ZrV2O7's bandgap is approximately 2.05 eV. Another example is Ca3V2O8, with a bandgap of approximately 3.55 eV.